KAl0.33Te1.67O6 is a semiconductor whose bandgap is 2.05 eV.

With a bandgap of about 3.28 eV, DyCrO3 is a wide-gap material.